Mo0.5Tc0.5 is a metal, with no bandgap. MoN is a metal ($E_g$ = 0 eV). NaBiMo1.5W0.5O8 is a wide-gap material. Its bandgap is around 3.13 eV. The bandgap of Ge0.969Ga0.026Mo0.005O2 is around 4.6 eV. What is the bandgap of Mo₃C₂? It has none, as it is a metal. MoGe₂ is a metallic conductor, and has no bandgap.